Reported measurements

C2H3O3 (P212121, 120 K) was studied experimentally, and its unit cell equals a = 5 Å, b = 5.938 Å, c = 19.987 Å, 9.27 Å³ per atom.
As measured, Ga2NiO4 (Fd-3m) is found to have a unit cell of a = 8.258 Å.
As measured, NdLiGe2 (Pnma, 200 K) is found to have a unit cell of b = 3.936 Å.
Fe2.96GeTe2 (P63/mmc, 295 K) was studied experimentally, and its unit cell equals a = 4.018 Å, c = 16.334 Å.
As measured, CuH4C3SN2Cl2 (P21/c, 293 K) is found to have a unit cell of 13.10 Å³ per atom.
As measured, Na2UO4 (Pccn) is found to have a unit cell of a = 5.805 Å, b = 11.708 Å, c = 5.97 Å, 14.49 Å³ per atom.
NaCrS2 (R-3m, powder) was studied experimentally, and its unit cell equals a = 3.527 Å, c = 19.351 Å.
As measured, EuFe2As1.24P0.76 (I4/mmm, 300 K) is found to have a unit cell of a = 3.885 Å, c = 11.774 Å.
As measured, BaFe12O19 (P63/mmc) is found to have a unit cell of a = 5.865 Å, c = 23.099 Å, 10.75 Å³ per atom.
KC2N3 (Pbcm) was studied experimentally, and its unit cell equals a = 8.365 Å, b = 6.469 Å, c = 7.213 Å, 16.26 Å³ per atom.
LaV2IO9 (Pbcm, 293 K) was studied experimentally, and its unit cell equals a = 7.077 Å, b = 14.62 Å, c = 7.305 Å, 14.53 Å³ per atom.
As measured, Ce2Co5B2 (P63/mmc) is found to have a unit cell of a = 5.06 Å, c = 20.43 Å, 12.58 Å³ per atom.
Gd2Zr2O7 (Fd-3m, nanostructure, 303 K) was studied experimentally, and its unit cell equals a = 10.565 Å.
As measured, KNbSe2 (P63/mmc) is found to have a unit cell of a = 3.48 Å, c = 17.04 Å, 22.34 Å³ per atom.
As measured, Tl2Cu3Se6O18 (P-1) is found to have a unit cell of 14.19 Å³ per atom.
BaLiBi (P63/mmc, 200 K) was studied experimentally, and its unit cell equals c = 9.079 Å.
Cs2ZrBr6 (Fm-3m, powder) was studied experimentally, and its unit cell equals a = 10.89 Å.
As measured, BiCuSeO (P4/nmm, powder, ZrCuSiAs-type tetragonal) is found to have a unit cell of a = 3.921 Å, c = 8.913 Å.
As measured, Mg0.98Ni1.02SiO4 (Pnma, 295 K) is found to have a unit cell of b = 5.943 Å.
As measured, KYbP2O7 (P21/c, 298 K) is found to have a unit cell of 15.17 Å³ per atom.
KAlF4 (P4/mbm) was studied experimentally, and its unit cell equals a = 5.045 Å, c = 6.159 Å, 13.06 Å³ per atom.
Bi2Te1.85S1.15 (R-3m) was studied experimentally, and its unit cell equals a = 4.241 Å, c = 29.578 Å.
TmIr2 (Fd-3m) was studied experimentally, and its unit cell equals a = 7.478 Å, 17.42 Å³ per atom.
As measured, N2H10ZnC4O10 (C2/c, 293 K) is found to have a unit cell of 8.90 Å³ per atom.
As measured, N2H8PO3F (Pna21, 280 K) is found to have a unit cell of a = 7.934 Å, b = 11.338 Å, c = 6.028 Å, 9.04 Å³ per atom.
As measured, NaAu(SO4)2 (P21/c) is found to have a unit cell of a = 4.691 Å, b = 8.459 Å.
As measured, SnH8C2I3N (Pna21) is found to have a unit cell of a = 14.637 Å, b = 8.786 Å, c = 8.288 Å, 17.76 Å³ per atom.
EuCuP (P63/mmc, powder, 15 K) was studied experimentally, and its unit cell equals a = 4.11 Å, c = 8.16 Å.
As measured, C5H6O2N2S (P-1, 100 K) is found to have a unit cell of 10.03 Å³ per atom.
As measured, K2SnHgSe4 (I-42m) is found to have a unit cell of a = 8.068 Å, c = 6.95 Å, 28.27 Å³ per atom.
Be3Fe4Si3SO12 (P-43n, 306 K) was studied experimentally, and its unit cell equals a = 8.233 Å, 12.13 Å³ per atom.
As measured, C20H16N2O2 (Pbcn, 293 K) is found to have a unit cell of a = 11.666 Å, b = 12.003 Å, c = 10.779 Å.